Cu2ZnSnSe4 exhibits a band gap of approximately 1.0 eV. For Co3Sn2S2, the band gap is zero. Cu2CdSnS4 (E_g = 1.38 eV) is a semiconductor. Pb0.93Sn0.07Te is a narrow-gap material with a band gap of around 0.16 eV. Cu2MgSnS4 is a semiconductor. Its band gap is 1.6 eV. SnC2(SN)2 is characterized by a band gap of about 3.37 eV.